Table 1. Bandgap of some solids
Material	E_g (eV)
NdNiO3	0.2
Lu0.5Nd0.5VO4	3.65
CsNdNb2O7	3.64
neodymium orthochromite	3.1
NdOs4As12	0
neon (Ne)	21.58
EuNiGe3	0
U3Bi4Ni3	0.1
magnesium nickel hydride (Mg2NiH4)	1.68
TlNi2Se2	0